Laboratory data

composition	melting point (lab-measured) [K]
Pb2WO5 (C2/m)	1208
Al2Gd (Fd-3m)	1798
RbCaF3 (Pm-3m)	1383
BeNi (Pm-3m)	1878
Rb2S5 (P212121)	504
Sm2O3 (Im-3m)	2608
ThN (Fm-3m)	3063
CH2ClF (P21)	140
KC2N3 (Pnma, powder)	505
Be (Im-3m)	1560
Co3(PO4)2 (P21/c)	1433
LaAlO3 (Pm-3m)	2407